Laboratory data

According to lab measurements, CsPbBr3 (Pnma, drift, 295 K) has a hole mobility of 49 cm²/(V s).
According to lab measurements, Ge0.939Cr0.061Te (R3m, 3.3e+20 carriers per cm³, Hall, 295 K) has a hole mobility of 19 cm²/(V s).
According to lab measurements, InAs (F-43m, 300 K) has a hole mobility of 500 cm²/(V s).